Laboratory data

- Mn3As2 (C2/m): saturation moment per atom (experimental) 0.1938 μB
- EuGa4 (I4/mmm): saturation moment per atom (experimental) 1.38 μB
- UPTe (I4/mmm, 5 K): saturation moment per atom (experimental) 0.4567 μB
- EuB6 (Pm-3m, cubic hexaboride): saturation moment per atom (experimental) 1 μB
- CuCr2Se4 (Fd-3m, 4.2 K): saturation moment per atom (experimental) 0.7186 μB
- YbBi2ClO4 (P4/mmm, powder, tetragonal P4/mmm, 0.4 K): saturation moment per atom (experimental) 0.225 μB
- YCo4Al (P6/mmm, 4 K): saturation moment per atom (experimental) 0.7 μB
- Ce0.076923Fe0.407692Ga0.515385 (Immm, 5 K): saturation moment per atom (experimental) 0.83 μB
- MnFeCoGe (F-43m, polycrystal, 3 K): saturation moment per atom (experimental) 1.05 μB
- Sr2CrReO6 (Fm-3m, film): saturation moment per atom (experimental) 0.129 μB
- HoCoGe (Pnma, polycrystal, 5 K): saturation moment per atom (experimental) 2.833 μB
- EuCo2As2 (I4/mmm, ThCr2Si2-type tetragonal, 2 K): saturation moment per atom (experimental) 1.406 μB
- DyCo3B2 (P6/mmm, 5 K): saturation moment per atom (experimental) 1.267 μB
- Mg0.8Ni0.2Fe2O4 (Fd-3m, 5 K): saturation moment per atom (experimental) 0.1777 μB
- MnFe2Si (Fm-3m, polycrystal, 3 K): saturation moment per atom (experimental) 0.55 μB
- EuAl2Ge2 (P-3m1, trigonal CaAl2Si2-type, 2 K): saturation moment per atom (experimental) 1.4 μB
- Co2MnGa (Fm-3m, L21 full Heusler (Cu2MnAl type)): saturation moment per atom (experimental) 1.012 μB
- HoCo10Mo2 (I4/mmm, 4.2 K): saturation moment per atom (experimental) 0.02308 μB